The band gap is 0.8 eV for Ca3GeO and 2.59 eV for Ca5Mg4(VO4)6.